Eg(ZnGeAs2) = 1.15 eV. The conduction band of Zn2NBr lies 3.28 eV above its valence band. Cu2ZnSnSe4 is known to have a forbidden gap of 1.0 eV. BaZnGeSe4 exhibits a forbidden gap of about 2.46 eV. What is the forbidden gap of ZnAg? It has none, as it is a metal. The forbidden gap of UCo2Zn20 is 0 eV, as it is metallic.